Some typical values of the band gap are 2.3 eV for GeFe2O4, 0 eV for Fe2Ge2La, 0 eV for Fe2P, 2.45 eV for Na2FeH4C5(N2O)3, 0 eV for FeB4 and 0.25 eV for FePS.